Laboratory data

As measured, Li2SiO3 (Cmc21, 298 K) is found to have a unit cell of a = 9.394 Å, b = 5.404 Å, c = 4.649 Å, 9.83 Å³ per atom.